Values from experiment

[measured] AgCl (Fm-3m): Peak photon energy of the luminescence of the dilute iodide centre in AgCl at low temperature, when excited in the centre's own 3.13 eV absorption band: value = 2.67 eV
[measured] CdSe (F-43m, nanostructure): Optical (Tauc) gap of quantum-confined, two-monolayer zinc-blende CdSe nanoplatelets after Se vacancies were made in them (Cd:Se raised from 1.50 to 1.55), down from 3.08 eV in the untreated platelets; the treatment also strips some surface ligands: value = 3.06 eV
[measured] BaBrF (P4/nmm, 290 K): Peak photon energy of the optical absorption band, inside the band gap, of the F(F-) centre (a fluorine vacancy holding one electron, neutral) in additively coloured BaFBr, at 290 K, polarisation not stated: value = 2.72 eV
[measured] LiH2N (I-4, powder): Activation energy of Li-ion conduction in undoped LiNH2 on first heating (+/- 0.08 eV), from the slope of ln(sigma T) against 1/T. It covers both creating and moving the mobile Li defect (vacancy or interstitial, not identified), so it is not a vacancy formation energy alone: value = 1.05 eV
[measured] Y3Al5O12 (Ia-3d): Activation energy of the n-type-like electrical conductivity near 1400 °C under reducing atmospheres in YAG with about 0.3% of Y replaced by Zr, averaged over oxygen pressures (undoped YAG's n-type value in the same work is 3.0 eV): value = 4.1 eV
[measured] WO3 (P6/mmm, nanostructure): Band-gap onset in EELS under compression along [0001] (the c axis, not an in-plane direction): inner side of a bent hexagonal WO3 nanowire, where the (0001) spacing is 0.377 nm against 0.382 nm in a straight segment (about -1.3%, tensile positive). The outer side, stretched by about 4.7%, gives 2.1 eV. The authors treat the onsets as qualitative indicators of the gap: value = 2.6 eV
[measured] MoSe2 (P63/mmc, 1 layer, monolayer): bowing b of the PL gap, Eg(x)=xEg(1)+(1-x: value = 0.14 eV
[measured] FeS (P63/mmc, 295 K): Approximate room-temperature band gap of FeS in the troilite (P-62c) structure, which opens when the metallic high-temperature NiAs-type (P63/mmc) phase distorts: value = 0.04 eV